Gap
- NiSc2: 0 eV
- Mg2NiH4: 1.68 eV
- ZrNi2Sn: 0 eV
- LaNiSi: 0 eV
- NiWO4: 2.97 eV
- NiAl2O4: 3.34 eV
- CeNiIn4: 0 eV
- UNiGa: 0 eV
- Ni3P: 0 eV
- NiO: 3.85 eV